What is the forbidden gap of KMo₆S₈? It has none, as it is a metal. What is the forbidden gap of MoVC? It has none, as it is a metal. Consider ZnMoO₄, which has a forbidden gap of 3.22 eV. Consider NiMoO₄ (C2/m), which has a forbidden gap of 2.2 eV. BMo₂ is a metal, with no forbidden gap. Mo0.91W0.09Te2 has a 0.98 eV forbidden gap. SmMo₆Se₈ has a forbidden gap of 0 eV. It is a metal. SmMo₆S₈ is a metal (E_g = 0 eV). Mo₆Te₆I₂ is metallic, so its forbidden gap is 0 eV. Mo0.5Tc0.5 has a forbidden gap of 0 eV. It is a metal.